Researchers measured Rb2Hf3OF12 (R-3m) and found that its unit cell is a = 7.69 Å, c = 29.86 Å, 14.2 Å³ per atom.

When Ni4N (Pm-3m, film) is measured, the unit cell is a = 3.72 Å.

Researchers measured La3Cu4P4O2 (I4/mmm) and found that its unit cell is a = 4.03 Å, c = 26.77 Å.

Researchers measured Ce4Si4O3.36N6.82Cl0.82 (P213, powder, cubic low-pressure phase) and found that its unit cell is a = 10.43 Å.

When HfPtGe (Pnma, powder) is measured, the unit cell is a = 6.61 Å, b = 3.95 Å, c = 7.63 Å.

Researchers measured SrCdF4 (Fm-3m) and found that its unit cell is a = 5.61 Å.

Researchers measured Gd4Au2O9 (Pbcn) and found that its unit cell is a = 11.92 Å, b = 6.12 Å, c = 11.92 Å, 14.5 Å³ per atom.

When H7C5NO3 (P21/c, 103 K) is measured, the unit cell is 9.1 Å³ per atom.

Researchers measured CsIO2F2 (Pca21) and found that its unit cell is c = 8.87 Å.

Researchers measured GdMn2 (Fd-3m, powder) and found that its unit cell is a = 7.75 Å.

Researchers measured HoNi2B2C (I4/mmm, 295 K) and found that its unit cell is a = 3.51 Å, c = 10.51 Å.

Researchers measured Cu2As9P3S9I2 (P21/c, 123 K) and found that its unit cell is 26.3 Å³ per atom.

When SmCoAsO (P4/nmm, powder, tetragonal 1111 type, 300 K) is measured, the unit cell is a = 3.96 Å, c = 8.24 Å.

Researchers measured Fe2P2S6 (C2/m) and found that its unit cell is a = 5.93 Å, b = 10.29 Å, c = 6.71 Å.

When Nd4Au2O9 (Pbcn) is measured, the unit cell is a = 11.94 Å, b = 6.13 Å, c = 11.93 Å, 14.5 Å³ per atom.

Researchers measured C5H7N9 (Pc, 200 K) and found that its unit cell is 10.5 Å³ per atom.

Researchers measured Mo0.904Re0.096 (Im-3m) and found that its unit cell is a = 3.14 Å.

Researchers measured Pd0.06195Ag0.93805 (Fm-3m, film) and found that its unit cell is a = 4.08 Å.

When LaPt5 (P6/mmm) is measured, the unit cell is a = 5.39 Å, c = 4.38 Å.

When CH7O4N7 (P-1, 293 K) is measured, the unit cell is 9.7 Å³ per atom.

When MnSb (P63/mmc, film) is measured, the unit cell is a = 4.12 Å, c = 5.77 Å.

When Zn11Ni2 (I-43m) is measured, the unit cell is a = 8.92 Å, 13.7 Å³ per atom.

Researchers measured Mn2.7Co0.3TeO6 (R-3, 295 K) and found that its unit cell is a = 8.84 Å, c = 10.66 Å.

When Yb2CrFeO6 (Pnma, 4 K) is measured, the unit cell is a = 5.53 Å, b = 7.51 Å, c = 5.21 Å.